BiGaTeO6
Bandgap: 3.49 eV

Li0.2Zn0.8Ge1.2Ga0.8N3
Bandgap: 3.16 eV